Bandgap
- Bi2OS2: 0.99 eV
- BaZr0.999Bi0.001O3: 4.9 eV
- AgBi3S5: 0.6 eV
- Bi3Rh: 0 eV
- Cd2BiVO6: 2.78 eV
- RbBiS2: 1.36 eV
- Rb3Bi2Br9: 2.62 eV
- KBiS2 (alloy): 1.23 eV
- Bi3Ni: 0 eV
- BaFMgBi: 0.9 eV